CaB6 has a 1.0 eV band gap. For ZnCaOS, E_g = 3.7 eV. Another example is Ca3GeO, with a band gap of 0.8 eV. CaAlSiN3 has a 4.91 eV band gap. What is the band gap of CaPd2P2? It has none, as it is a metal. Cr3C2 is metallic, so its band gap is 0 eV. CeC2 is metallic, so its band gap is 0 eV. The band gap in B4C amounts to around 2.09 eV. Mo2Ti2AlC3 is metallic, so its band gap is 0 eV. Mn3SnC has a band gap of 0 eV. It is a metal.